Experimental results

compound & method & value [meV/GPa] \\
\hline
CrVO4 (Cmcm, powder): Pressure coefficient dEg/dP of the direct optical absorption gap (2.62 eV at ambient pressure) of orthorhombic Cmcm CrVO4 under hydrostatic compression, not uniaxial stress, from ambient pressure up to the phase transition near 4 to 4.7 GPa. Positive means the gap widens on compression; uncertainty 0.3 meV/GPa & experiment & 1.9 \\
LuVO4 (I41/amd, zircon): direct gap, zircon phase & experiment & 18.9 \\
Al0.12Ga0.88N (P63mc, wurtzite, 295 K): direct gap at Gamma, as measured on sapphire, uncorrected for substrate & experiment & 37.3 \\
Cu(OH)Cl (P21/c, powder, monoclinic Phase-I): mean dEg/dP of indirect gap, 0 to 7.2 GPa & experiment & 13 \\